[lab-measured] BaAg2GeS4 (I-42m): unit cell = a = 6.82 Å, c = 8.021 Å
[lab-measured] B6H10N (Fm-3): unit cell = a = 10.878 Å, 9.46 Å³ per atom
[lab-measured] Sm1.96Bi0.04Ir2O7 (Fd-3m): unit cell = a = 10.315 Å
[lab-measured] NaNdS2O8 (P-1): unit cell = 13.00 Å³ per atom
[lab-measured] NaFeF3 (Pnma, powder, 2 K): unit cell = a = 5.626 Å, b = 7.877 Å, c = 5.456 Å
[lab-measured] Li9Ga3P8O29 (P-3c1, 295 K): unit cell = a = 9.729 Å, c = 13.583 Å, 11.36 Å³ per atom
[lab-measured] SrSn2As2 (R-3m): unit cell = a = 4.204 Å, c = 26.728 Å
[lab-measured] LuSi2Ru2 (I4/mmm): unit cell = a = 4.136 Å, c = 9.417 Å, 16.11 Å³ per atom
[lab-measured] La2Ni5B4 (C2/m): unit cell = a = 9.786 Å, b = 5.158 Å
[lab-measured] Cu2Sb (P4/nmm): unit cell = a = 3.992 Å, c = 6.091 Å, 16.18 Å³ per atom
[lab-measured] Ba3Yb2TeO5 (P4/mmm, 180 K): unit cell = a = 4.362 Å, c = 11.76 Å, 20.34 Å³ per atom
[lab-measured] BiSI (Pnma, powder): unit cell = a = 8.513 Å, b = 4.176 Å, c = 10.262 Å
[lab-measured] Ba5Fe5O14 (Cmcm): unit cell = a = 5.761 Å, b = 9.979 Å, c = 24.347 Å, 14.58 Å³ per atom
[lab-measured] LaBaNiTaO6 (Fm-3m): unit cell = a = 8.024 Å
[lab-measured] V2Pb4O9 (Pnma): unit cell = a = 22.728 Å, b = 11.535 Å, c = 7.435 Å, 16.24 Å³ per atom
[lab-measured] Li3SbS3 (Pna21, 293 K): unit cell = a = 7.967 Å, b = 6.788 Å, c = 10.091 Å
[lab-measured] C3S8 (P-1): unit cell = a = 4.42 Å, b = 9.136 Å, c = 11.762 Å
[lab-measured] ZrCuSn2 (P4/nmm): unit cell = c = 9.225 Å
[lab-measured] MgH1.9F0.1 (P42/mnm, 300 K): unit cell = a = 4.525 Å, c = 3.023 Å
[lab-measured] MnSnPt (F-43m, polycrystal): unit cell = a = 6.264 Å
[lab-measured] Lu2SiO5 (C2/c, monoclinic I2/c): unit cell = a = 12.362 Å, b = 6.64 Å, c = 10.247 Å
[lab-measured] KCuO (I-4m2): unit cell = a = 9.35 Å, c = 5.44 Å, 19.82 Å³ per atom
[lab-measured] Sr2NbN3 (C2/c): unit cell = a = 5.986 Å, b = 11.227 Å, c = 12.546 Å
[lab-measured] BaPrMn2O6 (P4/mmm, 295 K): unit cell = a = 3.889 Å, c = 7.732 Å